Laboratory data

[lab-measured] NdGaO3 (Pnma, 77 K): elastic constant C23 = 131.6 GPa
[lab-measured] LiAl(SiO3)2 (C2/c): elastic constant C23 = 91.6 GPa
[lab-measured] NaAlSi3O8 (P-1): elastic constant C23 = 5 GPa
[lab-measured] Ca0.9988Sr0.0012CO3 (Pnma): elastic constant C23 = 60.1 GPa
[lab-measured] CsCSN (Pnma): elastic constant C23 = 6.3 GPa
[lab-measured] Mg2SiO4 (Pnma): elastic constant C23 = 68.8 GPa
[lab-measured] Al0.995Fe0.005HO2 (Pnma): elastic constant C23 = 45.5 GPa